CaVO3 (Pnma, orthorhombic GdFeO3-type perovskite) was studied experimentally, and its unit cell equals b = 7.543 Å.